Experimental results

As measured, Mn2.96Sn1.04 (P63/mmc, film, 40 nm, (0001) face) is found to have a unit cell of a = 5.695 Å, c = 4.532 Å.
LaGaO3 (Pnma) was studied experimentally, and its unit cell equals a = 5.493 Å.
LaOs4P12 (Im-3, powder) was studied experimentally, and its unit cell equals a = 8.084 Å.
As measured, C8H12Br2Se (C2/c, 100 K) is found to have a unit cell of 10.73 Å³ per atom.
As measured, PuPt3 (Pm-3m) is found to have a unit cell of a = 4.107 Å.
As measured, Nb0.75Mo0.25B2 (P6/mmm, AlB2-type hexagonal) is found to have a unit cell of a = 3.105 Å, c = 3.303 Å.
CuSnH12N2O6 (P-1) was studied experimentally, and its unit cell equals 7.88 Å³ per atom.
As measured, CeAuMg (P-62m) is found to have a unit cell of a = 7.741 Å, c = 4.216 Å.